Mg2SiO4 possesses a band gap of 8.7 eV.

Ba1.9Eu0.1MgSi2O7 ($E_g$ = 6.89 eV) is an insulator.